Laboratory data

Measurements on OsSbS (P21/c, powder, handbook value, 300 K) yield a band gap of 1.2 eV.